Experimental results

## Rh (Fm-3m): Mean static displacement of nearest-neighbour Rh-Rh pairs from their average-lattice separation in fcc Rh0.47Pt0.53, as the x component of the 110 pair vector in units of the lattice parameter; negative means that the pair is closer than the average
Measured results
value: -0.0075 lattice parameters